Laboratory data

## B2Os (Pmmn): Resistance of the OsB2 unit-cell volume to pressure, as the bulk modulus -V dP/dV from high-pressure X-ray diffraction (positive: the cell shrinks as pressure rises); lower end of the reported range of 365-395 GPa
Lab-measured results
value: 365 GPa

## BaFeO3 (Pm-3m, powder): Pressure up to which BaFeO3 was seen to keep its cubic perovskite structure on compression (no structural transition found, so a lower bound on its range)
Lab-measured results
value: 50 GPa

## MgGeO3 (R-3, powder): Bulk modulus of ilmenite-type MgGeO3 from static compression, K = -V dP/dV (positive: the cell volume shrinks under pressure), as measured by Sato et al. 1977
Lab-measured results
value: 187 GPa

## SrCo2As2 (I4/mmm, ThCr2Si2-type tetragonal to collapsed tetragonal): tetragonal to collapsed tetragonal, first order
Lab-measured results
value: 6 GPa

## Xe (P63/mmc): Upper bound on the pressure at which the band gap of solid Xe (hcp at this pressure) closes: the temperature dependence of resistance, semiconducting at 121 GPa, has turned metallic here apart from low-temperature anomalies
Lab-measured results
value: 138 GPa

## ZnTe (F-43m, powder): Pressure of the transition from zinc-blende ZnTe to the cinnabar (P3121) phase on compression: 9.5 GPa. The cinnabar phase lasts up to 12 GPa
Lab-measured results
value: 9.5 GPa

## Bi2TeSe2 (R-3m, powder): pressure at which the rhombohedral R-3m phase begins to turn into the seven-fold monoclinic C2/m phase, on compression at room temperature
Lab-measured results
value: 10.5 GPa

## Li2IrO3 (Fddd, orthorhombic Fddd to dimerized monoclinic P21/n, 50 K): Fddd to P21/n dimerization onset at 50 K
Lab-measured results
value: 1.5 GPa

## ThC0.95 (Fm-3m, powder, rock salt (B1) to tetragonal P4/nmm, 300 K): B1 to P4/nmm on compression
Lab-measured results
value: 58 GPa

## B2O3 (P3121): Pressure above which ambient-pressure B2O3 (P3121) was found to transform into the high-pressure polymorph (Cmc21) in early experiments; reported thresholds span 2-6 GPa depending on temperature
Lab-measured results
value: 2.5 GPa

## Al (Fm-3m, polycrystal, 295 K): Pressure of the first signs of the bcc phase (splitting of the hcp 002 line) on static compression of Al at room temperature, the second step of the sequence fcc to hcp to bcc
Lab-measured results
value: 320 GPa

## Xe (P63/mmc): Upper end of the pressure range (121 to 138 GPa) in which compression closes the band gap of hcp xenon, seen as a change from semiconducting to metallic resistance. The load is pressure, not biaxial strain
Lab-measured results
value: 138 GPa

## LaMnPO (P4/nmm, powder): Pressure at which tetragonal (ZrCuSiAs-type) LaMnPO transforms on compression to an orthorhombic structure
Lab-measured results
value: 16 GPa

## CrAs (Pnma, powder, 1.5 K): Approximate hydrostatic pressure (compression, not biaxial strain) at which the helimagnetic order of CrAs vanishes, the ordered Cr moment having fallen from 1.724 muB at ambient pressure to zero
Lab-measured results
value: 0.94 GPa

## BaTiO3 (P4mm, perovskite, cubic to tetragonal, 0 K): cubic-tetragonal transition pressure extrapolated to Tc = 0 K
Lab-measured results
value: 6.5 GPa

## Ag2Te (P21/c, powder, 295 K): Pressure of the transition from monoclinic P21/c Ag2Te to the orthorhombic Cmca (Cmce) phase on compression at room temperature (the two phases coexist at this pressure; Cmca is the high-pressure phase)
Lab-measured results
value: 2.9 GPa